composition	value (experimental) [eV]
Si (Fd-3m): Depth below the conduction-band edge of a donor-type electron trap in Mn-doped n-type silicon, only tentatively assigned to substitutional Mn (dilute; uncertainty 0.02 eV)	0.51
GaSe (P63/mmc, nanostructure, 8 layers, 7.1 nm): Deep acceptor level attributed to the Ga-on-Se antisite, measured downward from the conduction band minimum (about 1.4 eV below it, in a 2.16 eV gap), in an 8-layer Si-doped GaSe flake	1.4
Al2O3 (R-3c, powder): Energy above the Cr3+ ground state of the lowest spin-allowed d-d band (4A2 to 4T2, band maximum, about the crystal-field splitting 10Dq) inside the gap of Al2O3 with 2.16 wt% Cr	2.25
AlGaAs2 (F-43m): Activation energy for thermal emission of an electron from the ground state of the Se DX centre in Se-doped AlxGa1-xAs (a barrier, positive; tabulated for the alloy with no Al fraction stated)	0.28
GaSe (P-6m2): Ionisation energy of the acceptor level in Ag-doped p-type GaSe, measured upward from the valence band top	0.07
NaCl (Fm-3m, 77 K): Peak photon energy (approximate) of the UV-excited emission band that grows linearly with Br content in NaCl with 0.1 to 1.4 mol% Br on Cl sites, at liquid-nitrogen temperature; a relaxed, Stokes-shifted impurity luminescence, not the band gap or a shift of it	4
Si2Mo (I4/mmm): Activation energy for diffusion of trace Ge (71Ge tracer) in tetragonal MoSi2, crystal direction not stated; a diffusion barrier, not a substitution energy	1.7
Ga2O3 (R-3c, film, in the basal plane): Bowing parameter b of the lowest direct transition of corundum (AlxGa1-x)2O3 for light polarised perpendicular to c, with E = (1-x)E(Ga2O3) + x E(Al2O3) - b x(1-x); positive means below the straight line. Films up to x = 0.59, with a literature value for Al2O3	1.31
GaCuS2 (I-42d): Hydrostatic deformation potential of the direct band gap of CuGaS2, the change of the gap per unit volume strain, dEg/dlnV (uniform strain, not biaxial; tensile is positive, so a negative value means that the gap narrows on expansion and widens on compression)	-4.4
Se (P3121): Photon energy of the lowest of four new excitation levels that As doping (1-150 ppm) introduces in trigonal Se; the levels lie close to the conduction band, span 1.61-1.82 eV and are assigned to one defect with substitutional threefold-coordinated As	1.61
GaS (R3m, 3-layer polytype, film, 295 K): Band gap of GaS in the centrosymmetric R-3m structure (antiprismatic layers), from its room-temperature photoluminescence peak and assigned as direct; the gap itself, not a shift from R3m GaS	2.55
LiTaO3 (R3c): Activation energy of Li-ion conductivity in congruent (Li-deficient) LiTaO3, 400-600 °C, identified with the migration barrier of a Li vacancy (not its formation energy); the same approximate value is given for LiNbO3	1.34